Consider Na3In2P3, which has a band gap of 1.27 eV.

The valence and conduction bands of Cu3NaSn2O6 are separated by 2.2 eV.

With a band gap of around 5.06 eV, Na2H3C3N3O4 is an insulator.

Cs2NaLa0.995Ce0.005Br6's band gap is around 5.95 eV.